Table 4. Forbidden gap of some solids
Material	$E_g$ (eV)
RuSb2	0.3
Ti0.95Sb0.05O2	3.1